It takes about 2.75 eV to lift an electron across the bandgap of Li₃AlP₂.

The accepted value for the bandgap of LiNb0.75Ta0.25O3 is 4.1 eV.

The bandgap of SrLiAl₃N₄ is 4.7 eV.

The accepted value for the bandgap of Li₄CdSn₂S₇ is approximately 2.59 eV.